Laboratory data

## NaCl (Fm-3m)
Measured results
Knoop hardness: 0.167 GPa